For CaBi2, the bandgap is zero. Bi2Pt is metallic, so its bandgap is 0 eV. YBi is metallic, so its bandgap is 0 eV. For KBiO3, the bandgap is about 2.04 eV. CuBi(PSe3)2 is characterized by a bandgap of 1.2 eV. Bi2Ga4O9 possesses a bandgap of about 2.75 eV.